Q: What unit cell has been measured for Sr2TiO3F2 (P4/nmm, powder, 295 K)?
A: a = 3.805 Å, c = 15.566 Å.

Q: What unit cell has been measured for Re7B3 (P63mc, powder)?
A: a = 7.537 Å, c = 4.855 Å.

Q: What unit cell has been measured for ZrO2 (P42/nmc)?
A: a = 3.592 Å, c = 5.179 Å, 11.13 Å³ per atom.

Task: give the experimental result for Bi4Pb7Se13 (C2/m, 300 K).
Answer: unit cell 28.80 Å³ per atom

Task: give the experimental result for YAuSi (P63mc).
Answer: unit cell c = 7.546 Å

Q: What unit cell has been measured for C5HO4N9 (P21/c, 100 K)?
A: 12.03 Å³ per atom.

Q: What unit cell has been measured for AgBi2Se3Cl (P21/m)?
A: a = 7.974 Å, b = 4.107 Å, c = 11.135 Å.

Task: give the experimental result for HfTiTe4 (P2/m).
Answer: unit cell c = 6.578 Å